The band gap is 0 eV for GaV, 0 eV for V₃Ni, 0 eV for V₃Pb, 1.17 eV for Cu₃O₄V, 3.55 eV for Ca₃V₂O₈ and 3.22 eV for Ti0.9688V0.0312O2.